It takes about 4.75 eV to lift an electron across the bandgap of CsCdCl3. It takes 6.0 eV to lift an electron across the bandgap of KClO4. SmOCl possesses a bandgap of approximately 4.74 eV. The valence and conduction bands of CuCl are separated by 3.4 eV.